Researchers measured NpBr4 (C2/m, 298.15 K) and found that its formation enthalpy is -771.4 kJ/mol.
Researchers measured Ba3Si4 (P42/mnm, give or take 0.032, by Knudsen effusion) and found that its formation enthalpy is -355 kJ/mol.
When Li2CuO2 (Immm, powder, 298 K) is measured, the formation enthalpy is -780.6 kJ/mol.
When Bi12.5Sm1.5ReO24.5 (Fm-3m, ceramic, cubic delta-Bi2O3 type (defect fluorite), 298.15 K) is measured, the formation enthalpy is -5759 kJ/mol.
When FeWO4 (P2/c, powder, 298.15 K) is measured, the formation enthalpy is -1155 kJ/mol.
When V3O5 (P2/c, powder, 298.15 K) is measured, the formation enthalpy is -1979 kJ/mol.
When CoCr2O4 (Fd-3m, 298 K) is measured, the formation enthalpy is -1430 kJ/mol.
When Bi3Se4 (R-3m, powder, 298 K) is measured, the formation enthalpy is -204.5 kJ/mol.